Dy3GaS6 is a semiconductor. Its band gap is 2.8 eV. PuCoGa5 has a band gap of 0 eV. It is a metal. Consider Ga2Se0.6Te2.4, which has a band gap of around 1.2 eV. LaMg6Ga6S16 has a 3.0 eV band gap. The accepted value for the band gap of HgGa2S4 is around 2.84 eV. GaS exhibits a band gap of 2.5 eV.